Consider Pb0.88Ge0.12Se, which has a band gap of about 0.28 eV.

Pb0.4Ca0.3Sr0.3MoO4 is a wide-gap material with a band gap of 3.4 eV.

Lead hexathiohypodiphosphate (Pb₂P₂S₆) has a 2.57 eV band gap.

Pb₃Nb₂O₈'s band gap is around 2.72 eV.

PbTe0.65Se0.35 is a narrow-gap material. Its band gap is 0.3 eV.

RbPb₂Cl₅ (Eg = 4.83 eV) is a wide-gap material.